VC0.5 is a metal, with no bandgap. For V₂PbO₆, E_g = 2.6 eV. The valence and conduction bands of Zn₃V₂TeO₁₀ are separated by 2.96 eV. VRu has no bandgap: it is a metal. What is the bandgap of Cu₃V₂O₈? It is approximately 2.0 eV. How wide is the bandgap in VI₃? It's 0.7 eV.